$E_g$(CuInSnSe4) = 0.71 eV.

SnS1.4Se0.6 is known to have a forbidden gap of about 1.65 eV.

Consider Li5GaSe4, which has a forbidden gap of around 3.2 eV.

It takes 1.21 eV to lift an electron across the forbidden gap of CuIn3Se5.

RbAgSe4 is known to have a forbidden gap of approximately 1.58 eV.

RbPAuSe3 has a wider forbidden gap (1.95 eV) than Hg0.85Mn0.15Se (0.41 eV).

Cu3PSe4's forbidden gap is about 1.35 eV.

Ag8SiSe6 is a semiconductor with a forbidden gap of about 0.97 eV.

Take the forbidden gap of RbHfCuSe3 to be approximately 1.2 eV.